Experimental results

formula	Young's modulus (experimental) [GPa]
LiCoPO4 (Pnma, polycrystal, 98% dense)	106
Ti7.072Nb2.928 (Im-3m)	64.2
Ti0.545Zr0.455B2 (P6/mmm, 97% dense)	523
Gd2SrAl2O7 (I4/mmm, polycrystal, 95.5% dense)	257.9